Laboratory data

K5As2Au (P63/mmc) by measurement -> unit cell a = 5.73 Å, c = 19.216 Å
C12H14CuN4O4 (P-1, 296 K) by measurement -> unit cell 9.49 Å³ per atom
PuIr2 (Fd-3m) by measurement -> unit cell a = 7.512 Å, 17.66 Å³ per atom
LuH3 (P-3c1, powder, hexagonal (hcp-LuH3)) by measurement -> unit cell a = 6.182 Å, c = 6.441 Å
Cu2GeSe3 (Imm2, polycrystal) by measurement -> unit cell a = 11.865 Å, b = 3.953 Å, c = 5.492 Å
C3H12BN (P21/c, 93 K) by measurement -> unit cell 8.49 Å³ per atom
C5H6O5N4 (P21/c, 296 K) by measurement -> unit cell 9.75 Å³ per atom
Dy2Zn17 (P63/mmc) by measurement -> unit cell a = 8.956 Å, c = 8.776 Å, 16.04 Å³ per atom
K2NaIn0.98Ce0.02F6 (Fm-3m) by measurement -> unit cell a = 8.545 Å
Ce0.45Ho0.55 (R-3m, 9-layer polytype) by measurement -> unit cell a = 3.636 Å, c = 26.227 Å
La6Mg23P (Fm-3m, 298 K) by measurement -> unit cell a = 14.635 Å, 26.12 Å³ per atom
CaSbAu (P63/mmc) by measurement -> unit cell a = 4.606 Å, c = 7.789 Å, 23.85 Å³ per atom
Ru0.503Rh0.497 (P63/mmc) by measurement -> unit cell a = 2.712 Å, c = 4.312 Å
Na3Sb (P63/mmc) by measurement -> unit cell a = 5.355 Å, c = 9.496 Å, 29.48 Å³ per atom
CH2ON3 (P21, 296 K) by measurement -> unit cell 9.79 Å³ per atom
CsCrP2S7 (C2, 290 K) by measurement -> unit cell 24.93 Å³ per atom
MgH1.4F0.6 (P42/mnm, 300 K) by measurement -> unit cell a = 4.565 Å, c = 3.04 Å
C16H12CdN10O6 (P-1, 293 K) by measurement -> unit cell 11.40 Å³ per atom
KCuMoS4 (I-4) by measurement -> unit cell a = 7.929 Å, c = 5.409 Å
SrS (Fm-3m) by measurement -> unit cell a = 6.019 Å, 27.26 Å³ per atom
C5H5O5NS (P212121, 293 K) by measurement -> unit cell a = 6.465 Å, b = 6.493 Å, c = 17.064 Å, 10.53 Å³ per atom
KCrF3 (C2/m) by measurement -> unit cell 14.55 Å³ per atom
Ag2CuAlF7 (Imma, powder) by measurement -> unit cell a = 7.109 Å, b = 10.22 Å, c = 7.684 Å
Cu2SnS0.9Se2.1 (Cc) by measurement -> unit cell a = 6.86 Å